Table 4. Band-gap energy of some solids
Material	E_g (eV)
CeFe2Al10	0.06
CeIrSn	0
CeSi	0
CeRh2As2	0